KPb2C2O6F is characterized by a band gap of 3.9 eV. Take the band gap of K2SnAs2S6 to be about 1.89 eV.